Values from experiment

In the laboratory, NdGaO3 (Pnma, along b, 295 K) shows a static permittivity of 21. In the laboratory, Sr2Nb2O7 (Cmc21, orthorhombic layered perovskite-related, n=4, along a, 300 K) shows a static permittivity of 75. In the laboratory, Eu(CdP)2 (P-3m1, in the basal plane, 10 K) shows a static permittivity of 19. In the laboratory, Ba1.92Nd0.04Ce0.04MgGe2O7 (P-421m, along c) shows a static permittivity of 7.5. According to lab measurements, TiZn2O4 (Fd-3m) has a static permittivity of 20. In the laboratory, Te (P3121, in the basal plane) shows a static permittivity of 33. In the laboratory, AgTaO3 (R3c, powder) shows a static permittivity of 150. According to lab measurements, GdF3 (Pnma, film, 45 nm) has a static permittivity of 8.9. According to lab measurements, Li2TiSiO5 (P4/nmm, powder) has a static permittivity of 9.9. In the laboratory, Dy3Al5O12 (Ia-3d) shows a static permittivity of 11. In the laboratory, Nd2CuO4 (I4/mmm, in the basal plane, 300 K) shows a static permittivity of 19. According to lab measurements, CdSe (P63mc, in the basal plane) has a static permittivity of 9.3.